Reported measurements

SmFeC2 (Amm2, polycrystal) was studied experimentally, and its unit cell equals a = 3.76 Å, b = 4.57 Å, c = 6.01 Å.
As measured, Pd0.473Cu0.527 (Fm-3m) is found to have a unit cell of a = 3.76 Å.
As measured, CoSe (P4/nmm, powder, 3 K) is found to have a unit cell of a = 3.72 Å, c = 5.28 Å.
As measured, Li2TiSiO5 (P4/nmm, powder) is found to have a unit cell of a = 6.44 Å, c = 4.4 Å.
NbFeSb (F-43m, polycrystal, 95.1% dense) was studied experimentally, and its unit cell equals a = 5.95 Å.
Li2TeS3 (P21/c, 293 K) was studied experimentally, and its unit cell equals b = 11.56 Å.
K3AlAs2 (P-1) was studied experimentally, and its unit cell equals a = 9.06 Å, b = 12.16 Å, c = 15.57 Å.
Ba0.35Cs0.65Fe2Se3 (Cmcm, 300 K) was studied experimentally, and its unit cell equals a = 9.47 Å, b = 11.84 Å, c = 5.66 Å.
C5H12ONCl (P21/c, 100 K) was studied experimentally, and its unit cell equals 8.7 Å³ per atom.
Na3Sc(SO4)3 (R-3, powder) was studied experimentally, and its unit cell equals a = 13.88 Å, c = 8.97 Å.
GdTiSi (P4/nmm, powder) was studied experimentally, and its unit cell equals a = 4.05 Å.
As measured, CdTe0.97S0.03 (F-43m) is found to have a unit cell of a = 6.47 Å.
YbAu (Pm-3m) was studied experimentally, and its unit cell equals a = 3.58 Å, 23.0 Å³ per atom.
TaCl4F (I-4) was studied experimentally, and its unit cell equals a = 12.71 Å, c = 7.84 Å, 26.4 Å³ per atom.
As measured, H9C5SNO3 (P-1, 293 K) is found to have a unit cell of 10.4 Å³ per atom.
As measured, PtTe (R-3m, 200 K) is found to have a unit cell of a = 3.95 Å, c = 19.79 Å.
As measured, Sr2Cu3S2O2 (I4/mmm) is found to have a unit cell of a = 3.92 Å, c = 18.23 Å, 15.6 Å³ per atom.
TiSe2 (P-3m1) was studied experimentally, and its unit cell equals a = 3.54 Å.
C4H5N2 (P21/c, 293 K) was studied experimentally, and its unit cell equals 8.7 Å³ per atom.
As measured, Ti2O3 (R-3c, 298 K) is found to have a unit cell of a = 5.15 Å, c = 13.64 Å.
As measured, KErP4O12 (P21) is found to have a unit cell of 13.7 Å³ per atom.
Cs2LiNbS4 (P-1) was studied experimentally, and its unit cell equals a = 6.92 Å, b = 7.25 Å, c = 9.76 Å.
As measured, MnH8C5NCl3O (P21/c, 153 K) is found to have a unit cell of 12.6 Å³ per atom.
Cs3InP2 (P-1) was studied experimentally, and its unit cell equals a = 9.66 Å, b = 12.88 Å, c = 15.84 Å.
As measured, Ta4CoSi (P4/mcc, polycrystal, 300 K) is found to have a unit cell of a = 6.18 Å, c = 4.98 Å.
As measured, C8H10Cl3PTi (P-1, 218 K) is found to have a unit cell of 12.2 Å³ per atom.
NaMnH2CSO6 (C2/c, 296 K) was studied experimentally, and its unit cell equals 11.7 Å³ per atom.
As measured, Mo3S3I0.915 (R-3) is found to have a unit cell of a = 9.62 Å, c = 10.42 Å.
As measured, Co1.4MnGa1.6 (Fm-3m) is found to have a unit cell of a = 5.83 Å.
As measured, Ce2Si2.5Al0.5O3.5N3.5 (P-421m) is found to have a unit cell of a = 7.79 Å, c = 5.07 Å.
As measured, DyTl (Pm-3m) is found to have a unit cell of a = 3.74 Å, 26.2 Å³ per atom.
As measured, C16H12CdN10S2 (P-1, 294 K) is found to have a unit cell of 12.0 Å³ per atom.